KSrPS₄ exhibits an energy gap of approximately 3.92 eV.

The energy gap of Li₂PbGeS₄ is approximately 2.41 eV.

Another example is TlS, with an energy gap of around 0.9 eV.

The valence and conduction bands of InGaS₃ are separated by around 2.73 eV.

CsEuAsS₃ is known to have an energy gap of approximately 2.0 eV.

For Li₂SnS₃, E_g = 2.38 eV.

E_g(BaSnS₂) = 2.4 eV.

Cu₃YS₃ is a semiconductor. Its energy gap is about 1.78 eV.

Take the energy gap of ZnYb₂S₄ to be around 2.5 eV.

For CsAgCdS₂, E_g = 2.42 eV.